Measured properties

compound, source, unit cell
"Sb6S2O15 (Ccc2, 296 K)", measured, "a = 12.033 Å, b = 18.937 Å, c = 5.859 Å, 14.51 Å³ per atom"
"C22H18N2S6 (Pccn, 271 K)", measured, "a = 23.667 Å, b = 13.65 Å, c = 7.173 Å"
K2SnO3 (Pnma), measured, "a = 5.74 Å, b = 10.34 Å, c = 7.14 Å, 17.66 Å³ per atom"
"PH9C2NO4 (P-1, 296 K)", measured, 8.66 Å³ per atom
"Er5Zr3Ni16As12 (P-62m, 293 K)", measured, "a = 12.651 Å, c = 3.82 Å, 14.71 Å³ per atom"
TlNi2Se2 (I4/mmm), measured, a = 3.866 Å
FeAsS (P21/c), measured, 14.62 Å³ per atom
"BaFe1.84Co0.16As2 (I4/mmm, doped, tetragonal, 300 K)", measured, "a = 3.96 Å, c = 12.979 Å"
Eu(MgAs)2 (P-3m1), measured, "a = 4.393 Å, c = 7.321 Å"
"CaAl2Si2H4O10 (Cmcm, orthorhombic room-temperature phase (Cmcm), 300 K)", measured, "a = 5.85 Å, b = 8.79 Å, c = 13.122 Å"
"NiTe2 (P-3m1, powder, CdI2-type trigonal (1T), 300 K)", measured, a = 3.855 Å
FeTeCl7 (P1), measured, 29.35 Å³ per atom
"C8H12CuN6O6 (P-1, 123 K)", measured, 10.09 Å³ per atom
"Mg(OH)2 (P-3m1, powder, brucite, trigonal, 300 K)", measured, "a = 3.15 Å, c = 4.783 Å"
DyPo (Fm-3m), measured, "a = 6.214 Å, 29.99 Å³ per atom"
DyMg3 (Fm-3m), measured, "a = 7.296 Å, 24.27 Å³ per atom"
GdAgGe (P-62m), measured, "a = 7.154 Å, c = 4.237 Å"
"Nb3Se10Cl3 (P21/m, 150 K)", measured, 25.16 Å³ per atom
"NdFeSb3 (Pbcm, 298 K)", measured, "a = 12.679 Å, b = 6.163 Å, c = 12.137 Å, 23.71 Å³ per atom"
GdFe2BiO6 (Pnma), measured, a = 5.629 Å
LiCo0.75Mn1.25O4 (Fd-3m), measured, a = 8.099 Å
"Y2O2S (P-3m1, powder)", measured, c = 6.588 Å
LaPO4 (P21/c), measured, b = 7.071 Å
Cs2V2H2O7 (Pbcm), measured, "a = 5.774 Å, b = 18.233 Å, c = 8.905 Å, 18.03 Å³ per atom"